The band gap in BaPd(IO3)4 amounts to around 1.97 eV.

Another example is RbPb2Br4I, with a band gap of 2.94 eV.